Laboratory data

formula & method & unit cell \\
\hline
EuAuIn (Pnma) & experiment & a = 7.552 Å, b = 4.722 Å, c = 8.423 Å \\
NbTe2 (C2/m, 295 K) & experiment & a = 19.436 Å, b = 3.645 Å, c = 9.327 Å \\
Al2SiO4F1.032(OH)0.968 (Pnma, powder, orthorhombic topaz, Pbnm, Pbnm setting, 298 K) & experiment & a = 4.652 Å, b = 8.805 Å, c = 8.389 Å \\
CsGaCl4 (Pnma) & experiment & a = 11.61 Å, b = 7.064 Å, c = 9.339 Å, 31.91 Å³ per atom \\
C34H42N6NiS4 (P-1, 296 K) & experiment & 10.96 Å³ per atom \\
Ge2Mo (Pnma) & experiment & a = 6.343 Å, b = 3.451 Å, c = 8.582 Å, 15.65 Å³ per atom \\
HoCo4.04Al0.96 (P6/mmm, 295 K) & experiment & a = 4.948 Å, c = 4.009 Å \\
BaMo6O10 (Pnma) & experiment & a = 10.154 Å, b = 8.641 Å, c = 9.184 Å, 11.85 Å³ per atom \\